What is the band gap of ZrSe₃? It is 1.1 eV.

What is the band gap of Ba₂ZrTiO₆? It is around 3.3 eV.

The conduction band of BaZr0.8Sn0.2O3 lies 4.5 eV above its valence band.

RbCuZrS₃ is characterized by a band gap of 1.44 eV.

OsZrP has a band gap of 0 eV. It is a metal.

ZrS has a band gap of 0 eV. It is a metal.

Another example is Ba₃Zr₂S₇, with a band gap of approximately 1.28 eV.

For ZrSe₂, the band gap is approximately 1.2 eV.

The band gap of Zr₂Si is 0 eV, as it is metallic.

ZrBe₁₃ is a metallic conductor, and has no band gap.